Band gap
- Cs5P5Se12: 2.17 eV
- Cs3Bi2Br6.75Cl2.25: 2.67 eV